KSbS2 is a semiconductor with a band gap of 1.67 eV.

For MgTi(NiSb)2, the band gap is approximately 0.22 eV.

The band gap in RuSbTe amounts to approximately 0.5 eV.

V3Sb2 has no band gap: it is a metal.

CuSbSe2 ($E_g$ = 1.1 eV) is a semiconductor.

NaSb3F10's band gap is 5.0 eV.

The band gap of Cu2Sb is 0 eV, as it is metallic.

It takes 0.5 eV to lift an electron across the band gap of Ga0.75In0.25Sb.

For Sb2S3, $E_g$ = 1.7 eV.

The accepted value for the band gap of Pb9Sb8S21 is 1.5 eV.